FeSi₂ is known to have a band gap of about 0.85 eV. What is the band gap of La₃Pd₄Si₄? It has none, as it is a metal. B₆Si has a 0.5 eV band gap. YSi has a band gap of 0 eV. It is a metal.